LaZn is metallic, so its band gap is 0 eV. Co₄La₃Sn₁₃ is metallic, so its band gap is 0 eV. Lanthanum disilicide (LaSi₂) is a metal ($E_g$ = 0 eV). For lanthanum stannate (La₂Sn₂O₇), the band gap is 4.5 eV. Lanthanum sesquicarbide is a metal ($E_g$ = 0 eV). La₃Ge₂S₈I is a wide-gap material whose band gap is 3.1 eV. What is the band gap of La₄Re₆O₁₉? It has none, as it is a metal. LaErS₃ ($E_g$ = 1.6 eV) is a semiconductor. LaCu₅ is a metal, with no band gap. La₃Pt₄ is a metallic conductor, and has no band gap.